Ba1.01AgSb (P63/mmc, 295 K) by measurement -> hole mobility 344 cm²/(V s)
CuGaSe2 (I-42d, film, Hall, 295 K) by measurement -> hole mobility 150 cm²/(V s)
C10H8 (P21/c, along c, 300 K) by measurement -> hole mobility 0.79 cm²/(V s)
PbSe (Fm-3m, polycrystal, 1.7e+18 carriers per cm³, Hall, 295 K) by measurement -> hole mobility 1098 cm²/(V s)
Cu0.9967Li0.0033CSN (P63mc, film, Hall, 295 K) by measurement -> hole mobility 1.42 cm²/(V s)
SnBi2Sb2Te7 (P-3m1, 97% dense, 2.6e+20 carriers per cm³, Hall, 295 K) by measurement -> hole mobility 29 cm²/(V s)
CuBr (F-43m, film, 75 nm, 5.5e+17 carriers per cm³, Hall, 295 K) by measurement -> hole mobility 3 cm²/(V s)
Cu3SbS4 (I-42m, polycrystal, 4.2e+18 carriers per cm³, Hall, 300 K) by measurement -> hole mobility 6 cm²/(V s)